Na2FeH4C5(N2O)3 exhibits a forbidden gap of 2.45 eV.

It takes around 3.4 eV to lift an electron across the forbidden gap of NaNbO3.